The forbidden gap is 0 eV for YRu2B2C, 1.78 eV for C22H14 (P-1), 2.28 eV for CuH3C4IN, 2.2 eV for Al5C3N, 4.96 eV for Rb2HC3N3O3 and 0 eV for Sc3FeC4.